Values from experiment

| composition | unit cell, experimental |
|---|---|
| TePH15C6Cl2 (P21/c, 173 K) | 11.04 Å³ per atom |
| AgAs3H2O9 (P-1, 293 K) | 11.83 Å³ per atom |
| YbSiIr (Pnma) | a = 6.672 Å, b = 4.142 Å, c = 7.428 Å, 17.10 Å³ per atom |
| RbLaS2 (R-3m, powder) | a = 4.292 Å, c = 22.89 Å |
| SnS1.44Se0.56 (P-3m1) | c = 5.94 Å |
| Mg2SiO4 (Pnma, 298 K) | a = 10.187 Å, b = 5.977 Å, c = 4.75 Å, 10.33 Å³ per atom |
| SrAl4 (I4/mmm) | a = 4.459 Å |
| C7H13N2 (P-1, 150 K) | 8.18 Å³ per atom |
| SrTa2O6 (Pnma) | a = 11.013 Å, b = 7.632 Å, c = 5.621 Å, 13.12 Å³ per atom |
| K2Ti6O13 (C2/m) | 12.73 Å³ per atom |
| HoAlGa (P6/mmm) | a = 4.444 Å, c = 3.555 Å |
| MgCO3 (R-3c) | a = 4.643 Å, c = 15.035 Å |
| Ag3CuS2 (I41/amd, powder, room-temperature tetragonal) | c = 11.769 Å |
| InSb (P63mc, nanostructure) | a = 4.571 Å, c = 7.522 Å |
| PdSe0.6Te1.4 (P-3m1) | a = 3.946 Å, c = 5.037 Å |
| ZrW2O8 (P213) | a = 9.155 Å, 17.44 Å³ per atom |
| BaFeO2F (Pm-3m, powder, cubic perovskite, 298 K) | a = 4.06 Å |
| Ba2PCl (R-3m) | a = 4.631 Å, c = 22.71 Å, 35.15 Å³ per atom |
| AlCuBr4 (P-42c, 293 K) | a = 5.732 Å, c = 10.605 Å, 29.04 Å³ per atom |
| Ca3Al2Si3O12 (Ia-3d, 293 K) | a = 11.619 Å, 9.80 Å³ per atom |
| CrPb2O5 (C2/m) | 16.09 Å³ per atom |
| Rb3BAs2 (C2/c) | a = 9.772 Å, b = 9.443 Å, c = 9.649 Å |
| Ti6O11 (P-1) | 10.52 Å³ per atom |
| Ge1.928Sb1.82Te4.64Pb0.613 (P-3m1, film) | a = 4.264 Å |
| NiSbS (P213) | a = 5.881 Å, 16.95 Å³ per atom |
| Pm2O3 (P-3m1) | a = 3.802 Å, c = 5.954 Å |
| Re2N (P63/mmc) | a = 2.844 Å, c = 9.796 Å |
| KErMo2O8 (Pbcn, 100 K) | a = 5.06 Å, b = 18.197 Å, c = 7.892 Å, 15.14 Å³ per atom |
| LaCoGe3 (I4mm) | a = 4.35 Å, c = 9.868 Å, 18.67 Å³ per atom |
| BaMn2As2 (I4/mmm, powder, tetragonal ThCr2Si2-type, 10 K) | a = 4.154 Å, c = 13.415 Å |
| Cu3Sb0.9Sn0.1S4 (I-42m, 300 K) | a = 5.384 Å, c = 10.762 Å |
| Mg3V1.94Nb0.06O8 (Cmce, 298 K) | a = 6.064 Å, b = 11.451 Å, c = 8.32 Å |